Table 2. Band gap of some solids
Material	Eg (eV)
C₁₆H₂₂Br₆F₂N₂Sn	2.58
ditellurium bromide	0.6
Zn₂NBr	3.28
Cs2SnCl2.97Br3.03	3.59